Table 1. Band gap of some solids
Material	Eg (eV)
Cs3Bi0.4Sb1.6Br9	2.47
Cs3Sb1.7Bi0.3Cl9	2.85
LaSbSe₂O	1.0
Sr₂Sb₂Se₃O₂	1.72